Values from experiment

NiAsRh (P4/nmm, polycrystal, load 0.049 N) | measured | Vickers hardness 2.1 GPa
AlBMo (Cmcm, (010) face) | measured | Vickers hardness 10 GPa
Fe0.85Ni0.15As (Pnma, load 0.98 N) | measured | Vickers hardness 9 GPa
TaTiNb (Im-3m, load 294 N, 295 K) | measured | Vickers hardness 2.4 GPa
Ta0.382Mo0.618 (Im-3m, load 9.81 N, 300 K) | measured | Vickers hardness 4.2 GPa
Nb (Im-3m, polycrystal, load 9.81 N, 300 K) | measured | Vickers hardness 0.37 GPa